| Crystal | Energy gap (eV) |
|---|---|
| Sr3.00N0.97O0.050Bi1.060 | 0.89 |
| NaBr | 7.5 |
| K2Na2Sn3S8 | 2.38 |
| NaSn0.5Fe0.5S2 | 1.5 |
| Na2Ga2GeS6 | 3.29 |
| Na2Zn2S3 | 3.6 |
| Na6Cd7S10 | 2.62 |
| NaTePO5 | 3.83 |
| Na2Ca2(CO3)3 | 6.05 |
| Na0.2K0.8AsSe2 | 2.07 |